Some typical values of the bandgap are 1.9 eV for YZnAsO and 0 eV for BaZnBi2.